GeO2 (rutile)
Band gap: 4.68 eV

AgGaGe2Se6
Band gap: 2.15 eV

Mg2Ge
Band gap: 0.54 eV

MoGe2
Band gap: 0 eV

Cu2SrGeS4
Band gap: 2.8 eV

Li2MgGeO4
Band gap: 5.47 eV